| Compound | Eg (eV) |
|---|---|
| LaNi9Si4 | 0 |
| URu2Si2 | 0 |
| Tl4SiSe4 | 1.7 |
| SmCo9Si4 | 0 |
| Ce3Cl(SiS4)2 | 2.77 |
| silicon nitride | 5.05 |
| Si3(BiO3)4 | 4.35 |
| Ag2ZnSiS4 | 3.28 |
| tristrontium magnesium disilicate | 5.96 |
| SiC (α) | 3.0 |